The forbidden gap in GdSF amounts to 2.53 eV. Er3GaS6 is characterized by a forbidden gap of 3.08 eV. The valence and conduction bands of K2Hg6S7 are separated by around 1.51 eV. The forbidden gap is 3.1 eV in ZnS0.7O0.3, against 1.11 eV in Ag3SI (β). For K2Hg3Ge2S8, the forbidden gap is approximately 2.7 eV. Pb5Sb4S11 ($E_g$ = 1.32 eV) is a semiconductor. The valence and conduction bands of BiSCl are separated by 1.89 eV. For PtS2, the forbidden gap is about 0.95 eV. What is the forbidden gap of MnGa2S4? It is around 3.47 eV.